Reported measurements

Mn1.1Fe0.9P0.5As0.42Ge0.08 (P-62m, hexagonal Fe2P-type, 298 K) | measured | unit cell a = 6.212 Å, c = 3.434 Å
C11H2F5N2O (P-1, 205 K) | measured | unit cell 11.19 Å³ per atom
Zn2PHO5 (P-1) | measured | unit cell 10.82 Å³ per atom
C20H10CoN12 (P-1, 298 K) | measured | unit cell 12.17 Å³ per atom
Tb3Se4 (I-43d) | measured | unit cell a = 8.71 Å, 23.60 Å³ per atom
NaInAs2O7 (C2/c, 293 K) | measured | unit cell 13.10 Å³ per atom
Tl2MnSnTe4 (I-42m) | measured | unit cell c = 7.108 Å
CaAl2 (Fd-3m) | measured | unit cell a = 8.02 Å, 21.49 Å³ per atom
ZnCr1.95Ta0.05Se4 (Fd-3m, doped, cubic normal spinel) | measured | unit cell a = 10.479 Å
Nb0.85Hf0.15 (Im-3m) | measured | unit cell a = 3.349 Å
Sr3Fe2O5 (Immm, powder) | measured | unit cell a = 3.517 Å, b = 3.954 Å, c = 20.917 Å
C8H8O4 (P21/c, 120 K) | measured | unit cell b = 9.348 Å
Pt0.93Sn0.07 (Fm-3m) | measured | unit cell a = 3.946 Å
Ag2CoAlF7 (Imma, powder) | measured | unit cell a = 7.252 Å, b = 10.16 Å, c = 7.601 Å
UIrGa5 (P4/mmm) | measured | unit cell a = 4.317 Å, c = 6.745 Å
LuB12 (Fm-3m) | measured | unit cell a = 7.465 Å
C10H7N2O2 (P-1, 173 K) | measured | unit cell 10.17 Å³ per atom
KZn4P3 (R-3m, 200 K) | measured | unit cell a = 4.045 Å, c = 34.184 Å, 20.19 Å³ per atom
KIn6Au4 (P-6m2, 293 K) | measured | unit cell a = 8.058 Å, c = 4.441 Å, 22.70 Å³ per atom
GdB2Ru3 (P6/mmm) | measured | unit cell a = 5.493 Å, c = 3.024 Å, 13.17 Å³ per atom
Cr2Ge2Te6 (R-3, layered rhombohedral, hexagonal setting) | measured | unit cell c = 20.57 Å
YbGa8Cu4 (I4/mmm, 50 K) | measured | unit cell a = 8.6 Å, c = 15.342 Å, 14.55 Å³ per atom
Sr0.95Pr0.05TiO3 (Pm-3m, doped, cubic perovskite, 300 K) | measured | unit cell a = 3.897 Å
InSe (R3m, 3-layer polytype) | measured | unit cell a = 4.003 Å, c = 24.955 Å
Cu2SnTe3 (F-43m) | measured | unit cell a = 6.048 Å
Cs2PtCl6 (Fm-3m, powder) | measured | unit cell a = 10.19 Å
CdIn2O4 (Fd-3m) | measured | unit cell a = 9.165 Å
LuPd2Pb (Fm-3m) | measured | unit cell a = 6.73 Å
KH6C3NO5 (P21/c, 100 K) | measured | unit cell 9.95 Å³ per atom
As2S2F3 (Pbcm) | measured | unit cell a = 5.93 Å, b = 19.962 Å, c = 9.441 Å, 19.96 Å³ per atom
Na2NiFeF7 (Imma) | measured | unit cell a = 7.234 Å
SrH4IrO2F6 (P21/c, 296 K) | measured | unit cell 11.71 Å³ per atom